{"formula": "V0.825Cr0.175 (Im-3m, 298 K)", "source": "measured", "bulk modulus [GPa]": 165.3}